CsZnPrTe3 is a semiconductor with a forbidden gap of around 2.12 eV.

Cs2SnCl4.86Br1.14 is characterized by a forbidden gap of around 4.03 eV.